{"formula": "Tl6SeI4 (P4/mnc, at an unstated temperature)", "source": "lab-measured", "optical gap [eV]": 1.86}
{"formula": "Sr0.97La0.03SnO3 (Pnma, film, 112 nm, transmission and reflection)", "source": "lab-measured", "optical gap [eV]": 4.6}
{"formula": "KBe2BO3F2 (R32, UV absorption edge)", "source": "lab-measured", "optical gap [eV]": 8.43}
{"formula": "Sn0.985Y0.015O2 (P42/mnm, nanostructure, UV-Vis absorption)", "source": "lab-measured", "optical gap [eV]": 3.56}